Dy₄GaSbS₉ is a semiconductor whose gap is 2.58 eV. UGa₂ has a gap of 0 eV. It is a metal. Mn₃Ga is a metal, with no gap. It takes 1.04 eV to lift an electron across the gap of Cu₂Ga₄Te₇. The gap of Ga0.997B0.003Se is 1.96 eV. NdGa₂ is metallic, so its gap is 0 eV. With a gap of about 5.49 eV, Y₃GaO₆ is an insulator. E_g(RuGa₂) = 0.42 eV. The gap of (Al0.11Ga0.89)2O3 is approximately 4.88 eV. Ir₂Ga₉ is a metal, with no gap.